According to lab measurements, Fe3S4 (R-3m) has a unit cell of a = 3.47 Å, c = 34.5 Å. According to lab measurements, Pr2PdGe6 (Cmce) has a unit cell of a = 8.31 Å, b = 8.15 Å, c = 22 Å. According to lab measurements, Cs3Hg20 (Pm-3n) has a unit cell of a = 10.91 Å, 28.3 Å³ per atom. According to lab measurements, Co2CuO4 (Fd-3m) has a unit cell of a = 8.13 Å.